The conduction band of Cu2.03Zn1.04Ge0.66Si0.31Se4 lies around 1.47 eV above its valence band.

The forbidden gap of Ce2Ge5Rh3 is 0 eV, as it is metallic.

Take the forbidden gap of Si0.096Ge0.882Sn0.022 to be 0.74 eV.

Another example is K2EuGeSe5, with a forbidden gap of 1.84 eV.

The forbidden gap of GeIrTi is 0 eV, as it is metallic.

Rubidium germanium tribromide (RbGeBr3) possesses a forbidden gap of about 2.74 eV.